BiPd is a metal, with no band gap.

Consider PbBi₂Te₄, which has a band gap of about 0.2 eV.

Another example is BiGaTeO₆, with a band gap of 3.49 eV.

Caesium bismuth bromide's band gap is 2.54 eV.

The valence and conduction bands of Bi0.3Sb1.7Te3 are separated by 0.2 eV.

Consider Bi₂OS₂, which has a band gap of 0.99 eV.